NdCuTeO's gap is about 2.26 eV.

Another example is ditellurium iodide, with a gap of 0.69 eV.

What is the gap of zirconium pentatelluride (ZrTe₅)? It is around 0.07 eV.

The conduction band of Pb0.8Sn0.2Te lies 0.2 eV above its valence band.

The gap of USbTe is 0 eV, as it is metallic.

Bi(SbTe₂)₃ exhibits a gap of about 0.17 eV.

The accepted value for the gap of CoGeTe is 0.6 eV.

Consider Cd0.9766Zn0.0234Te, which has a gap of 1.51 eV.

Another example is samarium monotelluride (SmTe), with a gap of 0.63 eV.

The accepted value for the gap of LiCu₃TiTe₄ is around 1.34 eV.